The bandgap of EuZn2Sb2 is around 0.45 eV.

EuZrS3 is known to have a bandgap of about 1.09 eV.